Band gap
- KV3Sb5: 0 eV
- V6O13: 0.12 eV
- ScV0.6P0.4O4: 3.2 eV
- VC: 0 eV
- VN: 0 eV
- TlV6S8: 0 eV